In the laboratory, Cs(MnP)2 (I4/mmm, powder, 10 K) shows a unit cell of a = 4.074 Å, c = 14.12 Å.
In the laboratory, Ti2P4H2O15 (P21/c) shows a unit cell of 11.45 Å³ per atom.
In the laboratory, C6H4Cl5Mo2Se4 (R-3, 25 K) shows a unit cell of a = 16.946 Å, c = 14.05 Å, 18.49 Å³ per atom.
According to lab measurements, Sb (P63/mmc) has a unit cell of a = 3.33 Å, c = 5.23 Å, 25.11 Å³ per atom.
According to lab measurements, SiI3 (R-3, 173 K) has a unit cell of a = 7.144 Å, c = 22.213 Å, 40.90 Å³ per atom.
According to lab measurements, GeBi4Te7 (P-3m1, powder) has a unit cell of a = 4.36 Å, c = 23.92 Å.
According to lab measurements, C8H8Cu2F6N4Nb (Immm, 296 K) has a unit cell of a = 6.614 Å, b = 7.033 Å, c = 13.4 Å, 10.75 Å³ per atom.
According to lab measurements, YbMnSi (Pnma) has a unit cell of a = 6.85 Å, b = 3.982 Å, c = 7.863 Å, 17.87 Å³ per atom.
In the laboratory, ScAgSn (Ima2, 293 K) shows a unit cell of a = 8.699 Å, b = 12.252 Å, c = 7.081 Å, 20.96 Å³ per atom.
In the laboratory, HfZrTiNbSe8 (P-3m1) shows a unit cell of a = 3.631 Å, c = 6.128 Å.
In the laboratory, MnGaPt (P63/mmc) shows a unit cell of a = 4.328 Å, c = 5.576 Å, 15.08 Å³ per atom.
In the laboratory, C3H5O2N5 (P21/c, 296 K) shows a unit cell of 10.05 Å³ per atom.
According to lab measurements, Ga (Cmcm, 220 K) has a unit cell of a = 10.593 Å, b = 13.523 Å, c = 5.203 Å, 18.63 Å³ per atom.
In the laboratory, KH7C3O3 (C2/m, 173 K) shows a unit cell of 8.87 Å³ per atom.
In the laboratory, Ba2Pd(OF)2 (I4/mmm, powder) shows a unit cell of a = 4.14 Å, c = 14.046 Å.
In the laboratory, KC (C2/m) shows a unit cell of 32.07 Å³ per atom.
According to lab measurements, WC (P-6m2) has a unit cell of a = 2.906 Å, c = 2.837 Å, 10.38 Å³ per atom.
In the laboratory, Er2Au5F21 (P-1) shows a unit cell of 15.01 Å³ per atom.
According to lab measurements, HoInCu4 (F-43m, cubic C15b, 120 K) has a unit cell of a = 7.178 Å.
According to lab measurements, Li3Sb (Fm-3m, powder) has a unit cell of a = 6.572 Å.
According to lab measurements, Er3Ru2In4 (P-6, powder) has a unit cell of a = 8.008 Å, c = 3.588 Å.
According to lab measurements, NdAu4Cd2 (I4/mmm, powder) has a unit cell of c = 5.489 Å.
According to lab measurements, YFe0.5Cr0.5O3 (Pnma, 6 K) has a unit cell of a = 5.546 Å, b = 7.55 Å, c = 5.249 Å.
In the laboratory, KAuO2 (Pmmm) shows a unit cell of a = 3.005 Å, b = 3.585 Å, c = 5.849 Å, 15.75 Å³ per atom.
In the laboratory, Mn3TeO6 (R-3, powder, trigonal corundum-related, Mg3TeO6 type, 300 K) shows a unit cell of a = 8.868 Å, c = 10.673 Å.
In the laboratory, TmInNi4 (F-43m) shows a unit cell of a = 6.994 Å, 14.25 Å³ per atom.
In the laboratory, EuPd2Si2 (I4/mmm, 50 K) shows a unit cell of a = 4.16 Å.
In the laboratory, NdBRh3 (Pm-3m, polycrystal) shows a unit cell of a = 4.214 Å.
According to lab measurements, CaCu3Cr4O12 (Im-3) has a unit cell of a = 7.237 Å.
In the laboratory, NbSe2 (P63/mmc, doped, hexagonal layered, 300 K) shows a unit cell of a = 3.443 Å, c = 12.547 Å.
According to lab measurements, Cr2NiO4 (I41/amd, 200 K) has a unit cell of a = 5.81 Å, c = 8.481 Å, 10.22 Å³ per atom.
In the laboratory, AgO (P21/c) shows a unit cell of 13.25 Å³ per atom.